{"formula": "ScMn2SbO6 (R3, powder, for Mn, 4 K)", "source": "measured", "ordered moment [μB]": 4.62}